Cs2UCl6 is a wide-gap material with a band gap of 3.17 eV.

How wide is the band gap in Cs1.96K0.04AgBiBr6? It's around 1.75 eV.

K2CsSb's band gap is 1.0 eV.

How wide is the band gap in Cs3Bi? It's approximately 0.5 eV.